By experiment, one obtains for GdMnSi (P4/nmm, powder) a unit cell of a = 4.009 Å, c = 7.183 Å.
Measurements on Ce2Zn5Sn (Cmcm, 200 K) yield a unit cell of a = 4.505 Å, b = 16.638 Å, c = 9.104 Å, 21.32 Å³ per atom.
By experiment, one obtains for NpSi2Au2 (I4/mmm) a unit cell of a = 4.248 Å, c = 10.221 Å, 18.44 Å³ per atom.
Measurements on C5H4ON4 (P21/c, 123 K) yield a unit cell of 9.87 Å³ per atom.
By experiment, one obtains for K3TmV2O8 (P-3m1, 293 K) a unit cell of a = 5.883 Å, c = 7.609 Å, 16.29 Å³ per atom.
By experiment, one obtains for HfFeGe (P-62m) a unit cell of a = 6.56 Å, c = 3.725 Å.
Measurements on ZrVSi (P4/nmm) yield a unit cell of a = 3.695 Å, c = 7.212 Å, 16.41 Å³ per atom.
Measurements on Ba3CeRu2O9 (P63/mmc) yield a unit cell of a = 5.889 Å, c = 14.648 Å, 14.67 Å³ per atom.
By experiment, one obtains for BaMnO3 (P63mc, powder) a unit cell of a = 5.7 Å, c = 4.816 Å.
Measurements on ZnS (F-43m, ceramic, sphalerite (zinc blende)) yield a unit cell of a = 5.411 Å.
Measurements on Ca2.1Ni11.9P7 (P-6) yield a unit cell of a = 9.103 Å, c = 3.676 Å.
Measurements on CsBiF6 (R-3) yield a unit cell of a = 7.93 Å, c = 8.274 Å, 18.78 Å³ per atom.
By experiment, one obtains for CrAs0.45Sb0.55 (P63/mmc) a unit cell of a = 3.802 Å, c = 5.736 Å.
By experiment, one obtains for TlHgCl3 (Pnma, powder) a unit cell of a = 9.16 Å, b = 4.355 Å, c = 14.04 Å.
By experiment, one obtains for C9H8 (P21/c, 300 K) a unit cell of 9.89 Å³ per atom.
By experiment, one obtains for NbH4C2Br4O2 (Pca21, 296 K) a unit cell of a = 13.642 Å, b = 9.691 Å, c = 13.924 Å, 17.70 Å³ per atom.